| Crystal | Eg (eV) |
|---|---|
| Sr2IrO4 | 0.62 |
| CaIrO3 | 0.34 |
| Ir3Th | 0 |
| CeIrIn5 | 0 |
| Ir3La | 0 |
| IrMn3 | 0 |